It takes 1.3 eV to lift an electron across the gap of BiRhO3. BiTeCl possesses a gap of around 0.7 eV.